With a band gap of about 2.05 eV, AgIn0.95Sn0.05O2 is a semiconductor.

The band gap of BaO3Os is 0 eV, as it is metallic.